The energy gap is 2.89 eV in Zn0.07Ga0.93N0.93O0.07, against 1.4 eV in ZnIn₂Te₄.

For Zn₂NF, $E_g$ = 2.8 eV.

Na₆ZnSe₄ possesses an energy gap of 3.0 eV.